Experimental results

formula, source, unit cell
"C8H9IO2 (Cmc21, 296 K)", lab-measured, "a = 12.577 Å, b = 8.679 Å, c = 8.434 Å, 11.51 Å³ per atom"
"ZnH14C4S2N2O7 (P-1, 296 K)", lab-measured, 9.02 Å³ per atom
Ca2CdAs2 (Cm), lab-measured, "a = 21.515 Å, b = 4.301 Å, c = 14.376 Å"
"Sm2.25Gd0.75S4 (I-43d, 295 K)", lab-measured, a = 8.527 Å
YAl20V2 (Fd-3m), lab-measured, "a = 14.538 Å, 16.70 Å³ per atom"
"CsAg7S4 (P4/n, 296 K)", lab-measured, "a = 11.1 Å, c = 8.531 Å, 21.90 Å³ per atom"
Ru0.85Pt1.15 (Fm-3m), lab-measured, a = 3.86 Å
TiAl2 (Cmmm), lab-measured, c = 4.032 Å
"Ba6Sm2Ti4O17 (P63/mmc, powder, 12-layer hexagonal perovskite, 300 K)", lab-measured, a = 5.976 Å
"RbMnAs (P4/nmm, powder, 288.3 K)", lab-measured, a = 4.426 Å
"C9H10Cl2N2 (P-1, 295 K)", lab-measured, 10.64 Å³ per atom
Pr3Co29Si4B10 (P4/nmm), lab-measured, "a = 11.246 Å, c = 7.891 Å, 10.85 Å³ per atom"
"H5C2Cl (P21/c, 100 K)", lab-measured, 10.85 Å³ per atom
"ScMn6Ge6 (P6/mmm, powder, 1.5 K)", lab-measured, "a = 5.168 Å, c = 8.09 Å"
"Cs2MoCl6 (Fm-3m, 293 K)", lab-measured, "a = 10.212 Å, 29.58 Å³ per atom"
Ce0.96Lu0.04O1.98 (Fm-3m), lab-measured, a = 5.409 Å
Co2.2Al0.8O4 (Fd-3m), lab-measured, a = 8.093 Å
LuB2C (Pbam), lab-measured, a = 6.743 Å
"Sr2ZnCu2(SO)2 (I4/mmm, powder)", lab-measured, "a = 4.008 Å, c = 17.72 Å"
CoReB (Pnma), lab-measured, "a = 5.648 Å, b = 3.221 Å, c = 6.554 Å, 9.94 Å³ per atom"
"Nb2O2F3 (C2/c, 296 K)", lab-measured, 12.79 Å³ per atom
"C2H7NS (Cc, 193 K)", lab-measured, "a = 5.187 Å, b = 9.311 Å, c = 8.847 Å"
Ba5Dy8Zn4O21 (I4/m), lab-measured, "a = 13.805 Å, c = 5.725 Å, 14.36 Å³ per atom"
"SrV2TeO8 (P-1, 293 K)", lab-measured, 14.86 Å³ per atom
"NdFeAsO (Cmme, powder, orthorhombic distorted ZrCuSiAs type, 0.3 K)", lab-measured, a = 3.961 Å
TlInSe2 (I4/mcm), lab-measured, c = 6.847 Å
"C14H16Cl2PdS2 (P-1, 150 K)", lab-measured, 11.41 Å³ per atom
"Pr2Zr2O7 (Fd-3m, powder, cubic pyrochlore, 300 K)", lab-measured, a = 10.71 Å
"Mn2SnRh (I-4m2, powder, 295 K)", lab-measured, "a = 4.292 Å, c = 6.619 Å"
KNbO3 (Amm2), lab-measured, "a = 3.971 Å, b = 5.697 Å, c = 5.72 Å, 12.94 Å³ per atom"
"FeCr2Te4 (C2/m, 300 K)", lab-measured, c = 6.822 Å
"Cu2GeSe3 (Cc, 293 K)", lab-measured, 21.48 Å³ per atom